What is the band gap of Ir4Si10Y5? It has none, as it is a metal. IrV2 has a band gap of 0 eV. It is a metal. Y3Ir is a metal (E_g = 0 eV). The band gap of YIr2Si2 is 0 eV, as it is metallic. For Ir3Th7, the band gap is zero. Ir2La has a band gap of 0 eV. It is a metal. Ca3Ir4Ge13 is a metallic conductor, and has no band gap. Ir3Th has no band gap: it is a metal. IrCr3 is a metal, with no band gap. For Ba3Ir4Ge16, the band gap is zero.